VRu is a metal, with no bandgap. The valence and conduction bands of Pr2Ru2O7 are separated by approximately 0.25 eV. The bandgap in CeRu4As12 amounts to about 0.1 eV. HfRuP is a metal, with no bandgap. YB2Ru3 is metallic, so its bandgap is 0 eV. The bandgap of RuSiTa is 0 eV, as it is metallic.